CsTaGeS5
Band gap: 1.99 eV

Pb2.8SBr1.8I1.9
Band gap: 2.29 eV

CoNb3S6
Band gap: 0 eV

Ho3GaS6
Band gap: 3.03 eV

Ag2SO3
Band gap: 3.31 eV

NiS
Band gap: 0.15 eV

Dy4GaSbS9
Band gap: 2.58 eV

Hg7InS6Cl5
Band gap: 2.54 eV

BaBiBS4
Band gap: 2.34 eV

LiLa3GeS7
Band gap: 3.02 eV